Cesium germanium iodide (CsGeI₃) is a semiconductor with a band gap of about 1.6 eV.

The accepted value for the band gap of Mg2Ge0.6Si0.4 is 0.75 eV.

Cu2ZnSn0.3Ge0.7S4 is a semiconductor with a band gap of 1.98 eV.

It takes approximately 0.25 eV to lift an electron across the band gap of Pb0.97Ge0.03Se.

Consider Li₂EuGeS₄, which has a band gap of 2.54 eV.

Consider SrIr₄In₂Ge₄, which has a band gap of approximately 0.25 eV.

For SrPd₂Ge₂, the band gap is zero.

The band gap of Cs₂MgGe₃Se₈ is approximately 2.04 eV.

What is the band gap of CeNi₂Ge₂? It has none, as it is a metal.

Ge₅La is a metal ($E_g$ = 0 eV).